The conduction band of hexavanadium tridecaoxide lies around 0.12 eV above its valence band.

The accepted value for the band gap of strontium stannate (SrSnO3) is about 4.16 eV.

Ca0.98Mg0.02TiO3's band gap is about 3.44 eV.

Strontium tantalum oxynitride (SrTaO2N) is known to have a band gap of about 2.1 eV.

The accepted value for the band gap of bismuth nickelate (BiNiO3) is 1.1 eV.

How wide is the band gap in holmium ferrite? It's around 2.07 eV.

Trinickel bis(orthophosphate) (Ni3(PO4)2) exhibits a band gap of about 4.74 eV.

It takes 3.72 eV to lift an electron across the band gap of silver selenite (Ag2SeO3).

BiGdO3 is a semiconductor whose band gap is 2.25 eV.

How wide is the band gap in CaLa4Ti4O15? It's 3.79 eV.